formula, source, value [K]
"NaBH4 (P42/nmc, powder): Approximate temperature of the first-order BH4 orientational ordering transition of NaBH4 at ambient pressure, from the disordered cubic phase (Fm-3m, also described as disordered F-43m) to the ordered tetragonal phase", measured, 186
MnSi (P213): Helimagnetic ordering temperature under a hydrostatic pressure of 0.88 GPa (about 30 K at ambient pressure), measured, 16.77
CuGeO3 (Pmma): Approximate Néel temperature of the antiferromagnetic order induced in CuGeO3 by replacing 1.5% of the Cu (not Ge) with Zn, measured, 2.4
"SnS (Pnma): Temperature of the structural transition from Pnma to Cmcm on heating, with all S replaced by Se (x = 1, SnSe); lower than the 875 K of unsubstituted SnS", measured, 803
"MnGePd (P-62m): Curie temperature of equiatomic hexagonal MnPdGe, below which the Mn spins order ferromagnetically (with a net moment)", measured, 541
"RuSe2 (Pa-3): Superconducting transition temperature of pressure-metallised pyrite RuSe2 at 40 GPa, the maximum reached (a semiconductor at ambient pressure)", measured, 5.5
"GeTe (R3m, powder): Temperature at which paraelectric cubic rocksalt GeTe returns to the ferroelectric rhombohedral (R3m) phase on cooling at ambient pressure (exothermic peak)", measured, 683
"TiCoO3 (R-3, polycrystal): Antiferromagnetic ordering (Néel) temperature of CoTiO3 with 60% of the Co replaced by Ni (38 K with no Ni)", measured, 25
"LaCrGe3 (P63/mmc): Curie temperature of the ferromagnetic order of the Cr moments (easy axis c), from low-field magnetization", measured, 88
"FeCuO2 (R-3m, polycrystal): Upper antiferromagnetic transition temperature TN1 of CuFe1-xMnxO2, one approximate value given for x = 0 to 0.03 Mn on the Fe site; it falls gradually as Mn is added", measured, 14
"K2SnCl6 (Fm-3m, powder): Temperature below which K2SnCl6 takes the monoclinic P21/n (P21/c) structure with rotated and tilted SnCl6 octahedra, reached on cooling from Fm-3m through P4/mnc and an intermediate C2/c phase", measured, 255
"Co2B (I4/mcm, polycrystal): Ferromagnetic Curie temperature with Mn replacing 10% of the Co (Co1.8Mn0.2B), up from 420 K in undoped Co2B", measured, 449